GeBi4Te7 is a narrow-gap material with a band gap of 0.21 eV.

Bi3Te is a metal ($E_g$ = 0 eV).

Nb3Te4 is a metal, with no band gap.

Cs2Te exhibits a band gap of around 3.3 eV.

Pu2TeO2 is characterized by a band gap of about 0.65 eV.

NiTe2 is a metal, with no band gap.

$E_g$(MoH2Te2O8) = 3.39 eV.

CuTlTe2's band gap is 0.9 eV.

The band gap in Sr2CaTeO6 amounts to 3.75 eV.

With a band gap of 1.4 eV, CdSe0.4Te0.6 is a semiconductor.